{"formula": "Au (Fm-3m, polycrystal, 295 K)", "source": "experimental", "transverse speed of sound [km/s]": 1.2}
{"formula": "Sc (P63/mmc, polycrystal)", "source": "experimental", "transverse speed of sound [km/s]": 3.07}
{"formula": "Ti (P63/mmc, polycrystal, 298 K)", "source": "experimental", "transverse speed of sound [km/s]": 3.165}
{"formula": "Si3N4 (Fd-3m, ceramic, cubic spinel (gamma))", "source": "experimental", "transverse speed of sound [km/s]": 7.84}
{"formula": "NaAgGa6Te10 (R32, ceramic, filled beta-Mn type, NaAgGa6Te10 type, 298 K)", "source": "experimental", "transverse speed of sound [km/s]": 1.577}
{"formula": "MgO (Fm-3m)", "source": "experimental", "transverse speed of sound [km/s]": 6.05}
{"formula": "InGeTe3 (R-3, polycrystal)", "source": "experimental", "transverse speed of sound [km/s]": 1.709}
{"formula": "Sn (I41/amd, polycrystal, 295 K)", "source": "experimental", "transverse speed of sound [km/s]": 1.67}
{"formula": "Ti (P63/mmc, at room temperature)", "source": "experimental", "transverse speed of sound [km/s]": 3.12}
{"formula": "Cr2AlC (P63/mmc, polycrystal)", "source": "experimental", "transverse speed of sound [km/s]": 4.45}
{"formula": "ZnSb (Pbca, 300 K)", "source": "experimental", "transverse speed of sound [km/s]": 2.245}
{"formula": "TiO2 (P42/mnm)", "source": "experimental", "transverse speed of sound [km/s]": 5.14}
{"formula": "NaBr (Fm-3m, at 298 K)", "source": "experimental", "transverse speed of sound [km/s]": 1.89}
{"formula": "Cu0.6Ag0.4InTe2 (I-42d, 295 K)", "source": "experimental", "transverse speed of sound [km/s]": 1.702}
{"formula": "Fe2SiO4 (Pnma, 295 K)", "source": "experimental", "transverse speed of sound [km/s]": 3.402}
{"formula": "Ag2S0.95Se0.05 (P21/c)", "source": "experimental", "transverse speed of sound [km/s]": 1.12}
{"formula": "Cu0.8Ag0.2InTe2 (I-42d, 295 K)", "source": "experimental", "transverse speed of sound [km/s]": 1.783}
{"formula": "Ba (Im-3m)", "source": "experimental", "transverse speed of sound [km/s]": 1.28}
{"formula": "EuAgSb (P63/mmc, ceramic, hexagonal, Ag site fully occupied)", "source": "experimental", "transverse speed of sound [km/s]": 2}
{"formula": "Y3Al5O12 (Ia-3d)", "source": "experimental", "transverse speed of sound [km/s]": 4.95}
{"formula": "LuNi0.96Co0.04Sb (F-43m, 295 K)", "source": "experimental", "transverse speed of sound [km/s]": 2.581}
{"formula": "MgO (Fm-3m, 295 K)", "source": "experimental", "transverse speed of sound [km/s]": 6.03}
{"formula": "Cu2CoSnS4 (I-42m, ceramic, 97% dense, stannite, 300 K)", "source": "experimental", "transverse speed of sound [km/s]": 2.289}
{"formula": "Ti2AlC (P63/mmc, polycrystal)", "source": "experimental", "transverse speed of sound [km/s]": 5.423}
{"formula": "AgInTe2 (I-42d, ceramic, diamond-like)", "source": "experimental", "transverse speed of sound [km/s]": 1.516}
{"formula": "KF (Fm-3m, at 298 K)", "source": "experimental", "transverse speed of sound [km/s]": 2.59}
{"formula": "AlHO2 (Pmn21, 295 K)", "source": "experimental", "transverse speed of sound [km/s]": 6.41}
{"formula": "GdScO3 (Pnma, averaged as for a polycrystal, from the elastic constants)", "source": "experimental", "transverse speed of sound [km/s]": 3.55}
{"formula": "Ba0.42Ni4Sb8.2Sn3.8 (Im-3, 98% dense, 295 K)", "source": "experimental", "transverse speed of sound [km/s]": 2.38}
{"formula": "Mg3Sb2 (P-3m1, polycrystal)", "source": "experimental", "transverse speed of sound [km/s]": 1.984}
{"formula": "Cu2.91Ag0.09SbSe4 (I-42m, 97.8% dense, 295 K)", "source": "experimental", "transverse speed of sound [km/s]": 1.955}
{"formula": "BaSO4 (Pnma, 295 K)", "source": "experimental", "transverse speed of sound [km/s]": 2.258}